Some typical values of the band-gap energy are 1.43 eV for Cu₃Cd₂In₃S₈, 0 eV for LaIn₃, 2.81 eV for Zn₃In₂S₆ and 4.43 eV for In₂Ge₂O₇.